Pb2V2Se2O11 is a semiconductor with an energy gap of approximately 2.39 eV.

The energy gap is 3.04 eV in NaBi3O4Cl2, against 1.78 eV in Bi4BrI3O4.

For Ba2Sb2O2S3, Eg = 2.78 eV.

V2PbO6 is a semiconductor whose energy gap is 2.6 eV.

What is the energy gap of La5Cu6.33O4S7? It is 2.0 eV.

BaZnBO3F is known to have an energy gap of approximately 5.56 eV.

With an energy gap of around 5.8 eV, zirconium(IV) oxide (ZrO2) is an insulator.

Ce4Se3O4 is known to have an energy gap of around 1.69 eV.

Barium metatantalate (BaTa2O6) (Eg = 4.1 eV) is a wide-gap material.